Laboratory data

formula	unit cell (lab-measured)
Sr0.8La0.2FeO2.988 (Pm-3m)	a = 3.867 Å
K2MnC6O16N8H12 (P-1, 163 K)	10.67 Å³ per atom